Table 4. Band gap of some solids
Material	$E_g$ (eV)
AgPbBiSe3	0.48
SiBiTe3	0.25